Some typical values of the band-gap energy are 1.65 eV for CsHgSbSe₃, 2.44 eV for Y₂GdSbO₇, 4.05 eV for Mg(SbO₃)₂, 0.2 eV for GeSbBiTe₄, 0 eV for V₃Sb₂ and 2.34 eV for TlSbP₂S₆.